{"formula": "Na6MnSe4 (P63mc)", "source": "lab-measured", "unit cell": "a = 9.41 Å, c = 7.273 Å, 25.35 Å³ per atom"}
{"formula": "KInTe2 (I4/mcm, 296 K)", "source": "lab-measured", "unit cell": "a = 8.598 Å, c = 7.312 Å, 33.78 Å³ per atom"}
{"formula": "FeS (P4/nmm, tetragonal anti-PbO type, 298 K)", "source": "lab-measured", "unit cell": "a = 3.683 Å, c = 5.034 Å"}
{"formula": "Zr(WO4)2 (P213, powder, 298 K)", "source": "lab-measured", "unit cell": "a = 9.149 Å"}
{"formula": "CaNb2O6 (Pbcn, powder)", "source": "lab-measured", "unit cell": "a = 14.986 Å, b = 5.748 Å, c = 5.225 Å"}
{"formula": "Ag3In (P63/mmc)", "source": "lab-measured", "unit cell": "a = 2.948 Å, c = 4.794 Å"}
{"formula": "ReI3 (P21/m)", "source": "lab-measured", "unit cell": "a = 9.234 Å, b = 11.309 Å, c = 8.799 Å"}
{"formula": "Fe4Nb2O9 (C2/c, monoclinic low-temperature phase, 40 K)", "source": "lab-measured", "unit cell": "a = 9.086 Å, b = 5.197 Å, c = 14.234 Å"}
{"formula": "C20H38N4O2Zn (P2/c, 113 K)", "source": "lab-measured", "unit cell": "a = 10.625 Å, b = 5.409 Å, c = 20.367 Å"}
{"formula": "SiO2 (Cc)", "source": "lab-measured", "unit cell": "14.74 Å³ per atom"}
{"formula": "H11PtC6SN3ClO3F3 (P21/c, 100 K)", "source": "lab-measured", "unit cell": "11.50 Å³ per atom"}
{"formula": "Cs4ZrO4 (P21/c)", "source": "lab-measured", "unit cell": "26.10 Å³ per atom"}
{"formula": "CsPSO2 (P21/c)", "source": "lab-measured", "unit cell": "23.69 Å³ per atom"}
{"formula": "Sr4Bi2O (I4/mmm, 298 K)", "source": "lab-measured", "unit cell": "c = 17.548 Å"}
{"formula": "LiH4C2O4 (P-1, 120 K)", "source": "lab-measured", "unit cell": "8.76 Å³ per atom"}
{"formula": "Co2MnSi (Fm-3m)", "source": "lab-measured", "unit cell": "a = 5.645 Å"}